Al0.4Ga0.6Sb (Eg = 1.16 eV) is a semiconductor.

Potassium iron disulfide exhibits a bandgap of around 0.35 eV.

The bandgap of dicerium trisulfide (Ce₂S₃) (2.0 eV) is narrower than that of AgZnPS₄ (2.76 eV).

LaGaS₂O's bandgap is 3.0 eV.

Consider boron trisulfide (B₂S₃), which has a bandgap of about 3.7 eV.